Values from experiment

formula & method & resistivity [μΩ cm] \\
\hline
As (R-3m, 293 K) & experiment & 33.3 \\
Cd (P63/mmc, polycrystal, 273 K) & experiment & 6.8 \\
Hf5Ge3 (P63/mcm, polycrystal, 293 K) & experiment & 190 \\
Ba2Y(CuO2)4 (Cmmm, along a, 295 K) & experiment & 90 \\
Ga4Fe3 (C2/m, along c, 295 K) & experiment & 200 \\
ScGeAu (P63mc, polycrystal, 300 K) & experiment & 60 \\
Al13Co4 (Pmn21, along c, 295 K) & experiment & 180 \\
NaAl0.985Ga0.015Si (P4/nmm, in the basal plane, 300 K) & experiment & 1700 \\
LaH2 (Fm-3m, 295 K) & experiment & 30 \\
PdAu (Fm-3m, 293 K) & experiment & 23.53 \\
Zr2SeC (P63/mmc, ceramic, 98.3% dense, 211 MAX phase, hexagonal, 293.15 K) & experiment & 157 \\
Rb3Cu8S6 (C2/m, along b, 295 K) & experiment & 200 \\
Eu(FeAs)2 (I4/mmm, along c, 300 K) & experiment & 3000 \\
Ni (Fm-3m, polycrystal, 293 K) & experiment & 6.93 \\
Ce(AgGe)2 (I4/mmm, in the basal plane, 295 K) & experiment & 52 \\
WP (Pnma, orthorhombic MnP-type (B31), 295 K) & experiment & 40 \\
BaFe1.9Ni0.1As2 (I4/mmm, doped, 122 iron pnictide, in the basal plane, 295 K) & experiment & 385 \\
Pr4Ni3O10 (P21/c, in the basal plane, 300 K) & experiment & 1550 \\
EuLiAu (Pnma, 300 K) & experiment & 56 \\
Y3Ir (Pnma, polycrystal, 300 K) & experiment & 220 \\
LiC12 (P6/mmm, film, in the basal plane, 295 K) & experiment & 14 \\
EuB6 (Pm-3m, 295 K) & experiment & 700 \\
Ru (P63/mmc, hcp, in the basal plane, 300 K) & experiment & 7.62 \\
Pd2Si (P-62m, film, 295 K) & experiment & 21 \\
Ta4Pd3Te16 (C2/m, along b, 295 K) & experiment & 61 \\
YPd2Pb (Fm-3m, polycrystal, 300 K) & experiment & 74.38 \\
Co2FeGa (Fm-3m, polycrystal, 295 K) & experiment & 20 \\
Th (Fm-3m, polycrystal, 273 K) & experiment & 14.7 \\
PdTe2 (P-3m1, CdI2-type trigonal, in the basal plane, 300 K) & experiment & 36.8 \\
CuAgSe (Pmmn, polycrystal, 323 K) & experiment & 800 \\
TiSi2 (Fddd, film, 295 K) & experiment & 12 \\
TiPtGe (Pnma, polycrystal, 300 K) & experiment & 1085 \\